Some typical values of the gap are 0 eV for YMo6S8, 2.3 eV for KBa2SnS4Cl, 2.15 eV for Cu0.88Ga0.815Ge0.17S2, 1.82 eV for KSb5S8, 2.53 eV for GdSF and 2.28 eV for LaS0.254Se0.746F.